Table 4. Energy gap of some solids
Material	Eg (eV)
ZnSc2Se4	1.35
zinc hydroxide fluoride (Zn(OH)F)	3.6